[experimental] WSe2 (P63/mmc, monolayer): in-plane stiffness = 168 N/m
[experimental] C (P63/mmc, monolayer, monolayer graphene): in-plane stiffness = 334 N/m
[experimental] WS2 (P63/mmc, nanostructure, 1 layer): in-plane stiffness = 187.5 N/m
[experimental] WS2 (P63/mmc, monolayer, 1H monolayer): in-plane stiffness = 177 N/m